K2Zn3Se4 ($E_g$ = 3.0 eV) is a semiconductor.

ZnSb2O6 has an energy gap of 3.38 eV.